| Crystal | $E_g$ (eV) |
|---|---|
| Ge2Y | 0 |
| Y2Ti2O5S2 | 1.9 |
| YB2Ru3 | 0 |
| Y | 0 |
| Y5Si3 | 0 |
| Y2SiO5 | 6.69 |